Band gap
- In0.99Ga0.01As: 0.41 eV
- SnIn4S8: 2.0 eV
- Ga0.75In0.25Sb: 0.5 eV
- AgIn5Se8: 1.1 eV
- In2S3: 2.0 eV
- PrAg2In: 0 eV
- InTe: 0.22 eV
- CaAuIn2: 0 eV
- Ce3In: 0 eV
- Cs2InP2S7: 3.24 eV